What is the forbidden gap of antimony selenide iodide? It is approximately 1.7 eV. The accepted value for the forbidden gap of CuIn5Se8 is about 1.32 eV. LiGaGe2Se6 possesses a forbidden gap of 2.64 eV. How wide is the forbidden gap in Ba2BiInSe5? It's around 1.4 eV. Eg(Pb0.97Ge0.03Se) = 0.25 eV. How wide is the forbidden gap in LaFS0.81Se0.19? It's 2.53 eV. C4H19Cs19Hg7N4Se19 has a forbidden gap of about 2.1 eV. Another example is Ba2As2S4.8Se0.2, with a forbidden gap of 1.92 eV. What is the forbidden gap of CsGaSe3? It is 2.17 eV. For hafnium triselenide (HfSe3), Eg = 1.02 eV.